| Compound | Band gap (eV) |
|---|---|
| lead bismuth oxybromide | 2.47 |
| Bi4MoWO12 | 2.59 |